Some typical values of the band gap are 0.14 eV for TaS₃, 1.75 eV for Cu2CdGeS2.4Se1.6, 3.1 eV for La₃Ge₂S₈I, 0 eV for PbS₃Ta, 1.2 eV for Tl₂S, 2.72 eV for Cs₂HgSn₃S₈, 2.5 eV for Ba₃GeTeS₄, 3.91 eV for Li₆PS₅I, 2.29 eV for Pb2.8SBr1.8I1.9 and 2.32 eV for Ca₂SnS₄.